Experiments find that ZnOP0.01 (P63mc, nanostructure, diffuse reflectance) has a band gap of 3.3 eV.

Experiment gives Bi2Se3 (R-3m, film, rhombohedral tetradymite, infrared magneto-transmission) a band gap of 0.2 eV.

Experiment gives SrHgSnS4 (Ama2, powder) a band gap of 2.7 eV.

Experiments find that GaSe0.28Te0.72 (R3m, nanostructure, optical gap) has a band gap of 1.4 eV.

Experiment gives Cd2Os2O7 (Fd-3m, pyrochlore, resistivity) a band gap of 0.1 eV.

Experiment gives PtSe2 (P-3m1, monolayer, 1T, scanning tunnelling spectroscopy) a band gap of 1.9 eV.

Experiment gives SnS1.7Se0.3 (P-3m1, optical absorption, 300 K) a band gap of 1.9 eV.

Experiments find that Sn0.95In0.04Ga0.04Te (Fm-3m, doped, cubic rock salt, FTIR diffuse reflectance, 300 K) has a band gap of 0.2 eV.

Experiment gives Cu2S (P21/c, nanostructure, monoclinic low chalcocite, UV-visible reflectance) a band gap of 1.1 eV.

Experiment gives Zn0.99Fe0.01S (P63mc, nanostructure, UV-visible absorption edge) a band gap of 3.9 eV.

Experiments find that Al0.847B0.153N (P63mc, UV-visible absorption) has a band gap of 5.9 eV.

Experiments find that CuIn0.8Ga0.2S0.4Se1.6 (I-42d, optical absorption, 295 K) has a band gap of 1.2 eV.

Experiment gives CeVO4 (I41/amd, powder, diffuse reflectance) a band gap of 1.8 eV.

Experiment gives ZnSnP14 (Pnma) a band gap of 1.6 eV.

Experiment gives Cs3Sb0.26Bi1.74Cl9 (P321, diffuse reflectance) a band gap of 3.0 eV.

Experiment gives SnS2 (P-3m1, powder, UV-visible diffuse reflectance edge) a band gap of 2.1 eV.

Experiments find that Ni0.938Li0.062O (R-3m, diffuse reflectance) has a band gap of 3.9 eV.

Experiment gives InSb0.167P0.833 (F-43m, optical absorption (Reihlen 1990 data, 10 K) a band gap of 1.0 eV.

Experiment gives Sn0.95Cu0.05O2 (P42/mnm, film, optical transmission) a band gap of 3.9 eV.

Experiment gives Mg0.457Mn0.543SiN2 (Pna21, wurtzite-type superstructure, orthorhombic, diffuse reflectance, 300 K) a band gap of 3.6 eV.

Experiments find that CdO (Fm-3m) has a band gap of 0.8 eV.

Experiments find that CdI2 (P-3m1, an indirect gap, at 77 K, by optical absorption, on a single crystal) has a band gap of 3.5 eV.

Experiments find that BaBiBS4 (C2/m, experimental value quoted from Geng et al. (2010)) has a band gap of 2.3 eV.

Experiment gives Al0.825In0.175N (P63mc, film, spectroscopic ellipsometry, in the basal plane, 300 K) a band gap of 4.3 eV.

Experiment gives ZnIn2Se4 (I-42m, film, optical absorption, 295 K) a band gap of 2.0 eV.

Experiments find that FeSb2 (Pnnm, thermally activated resistivity) has a band gap of 0.03 eV.

Experiments find that Mn0.47Zn0.53SiN2 (Pna21, wurtzite-type superstructure, orthorhombic, diffuse reflectance, 300 K) has a band gap of 3.8 eV.

Experiments find that Zn0.9Mn0.1S (F-43m, nanostructure, UV-visible absorption) has a band gap of 3.4 eV.

Experiments find that GaAs0.91Sb0.09 (F-43m, film, Photoluminescence, 10 K) has a band gap of 1.4 eV.

Experiment gives LiTaO3 (R3c, powder, UV-vis diffuse reflectance) a band gap of 4.8 eV.

Experiments find that FeNiSb6 (Im-3, approximate) has a band gap of 0.2 eV.

Experiments find that ZnGa2Se4 (I-42m, defective stannite, optical absorption, 298 K) has a band gap of 2.3 eV.